CeOs₄P₁₂ is characterized by a forbidden gap of 0.3 eV. Cerium sesquicarbide (Ce₂C₃) has a forbidden gap of 0 eV. It is a metal. Ce₃Cl(SiS₄)₂ has a forbidden gap of around 2.77 eV. CeIrSi₃ is a metal (Eg = 0 eV). For Ce₂TeO₂, Eg = 2.1 eV. CePtSi is a metal (Eg = 0 eV). The forbidden gap of cerium dialuminide (CeAl₂) is 0 eV, as it is metallic. CeOs₂ has a forbidden gap of 0 eV. It is a metal. For cerium nickel borocarbide, the forbidden gap is zero. CeIr₂B₂ is metallic, so its forbidden gap is 0 eV.